Researchers measured FeSb6Pb4S14 (P21/c) and found that its unit cell is 24.1 Å³ per atom.
Researchers measured BaHI (P4/nmm) and found that its unit cell is a = 4.72 Å, c = 7.75 Å, 28.7 Å³ per atom.
Researchers measured CBr3F (Pnma, powder, 1.5 K) and found that its unit cell is a = 8.49 Å, b = 9.64 Å, c = 6.23 Å.
When CuTi0.9Sn1.1S4 (Fd-3m, 300 K) is measured, the unit cell is a = 10.23 Å.
When Er2Si4N6C (P21/c, powder, monoclinic, pseudohexagonal cell, P21/c setting) is measured, the unit cell is a = 5.92 Å, b = 9.89 Å, c = 11.86 Å.
Researchers measured CaPbF6 (Fm-3m) and found that its unit cell is a = 8.48 Å.
When CsCu4Se3 (P4/mmm) is measured, the unit cell is a = 4.09 Å, c = 10.07 Å.
When Fe3.125Co0.175Ge (P63/mmc) is measured, the unit cell is a = 5.17 Å, c = 4.22 Å.
Researchers measured YbMnO3 (Pnma) and found that its unit cell is a = 5.8 Å, b = 7.28 Å, c = 5.22 Å, 11.0 Å³ per atom.
Researchers measured Zn0.9Co0.1O (P63mc, wurtzite, 95 K) and found that its unit cell is a = 3.25 Å, c = 5.2 Å.
Researchers measured FePt4 (Fm-3m) and found that its unit cell is a = 3.87 Å.
When Si0.25Ge0.75 (P63/mmc) is measured, the unit cell is a = 3.95 Å, c = 6.53 Å.
Researchers measured C3H5NS2 (P-1, 120 K) and found that its unit cell is 11.3 Å³ per atom.
Researchers measured Cs2NaMo3O12F3 (P21/c, 295 K) and found that its unit cell is 18.3 Å³ per atom.
When TaB2 (P6/mmm) is measured, the unit cell is a = 3.1 Å, c = 3.23 Å.
Researchers measured Ag2TeO3 (P21/c) and found that its unit cell is 15.1 Å³ per atom.
When SrFe0.75Cr0.25O2.525 (Pm-3m) is measured, the unit cell is a = 3.94 Å.
Researchers measured C7H9N3O4 (P-1, 298 K) and found that its unit cell is 9.6 Å³ per atom.
When LaPd3S4 (Pm-3n, cubic NaPt3O4 type, 213 K) is measured, the unit cell is a = 6.73 Å.
Researchers measured C12H14N4O6Zn (P-1, 273 K) and found that its unit cell is b = 6.47 Å, c = 12.34 Å.
When Mg0.7Ni0.3Fe2O4 (Fd-3m, 300 K) is measured, the unit cell is a = 8.35 Å.
Researchers measured CuMnAs (Pnma, orthorhombic) and found that its unit cell is a = 6.59 Å, b = 3.87 Å, c = 7.3 Å.
When AmClO (P4/nmm) is measured, the unit cell is a = 4 Å, c = 6.78 Å, 18.1 Å³ per atom.
When ZrVAl (P63/mmc) is measured, the unit cell is a = 5.3 Å.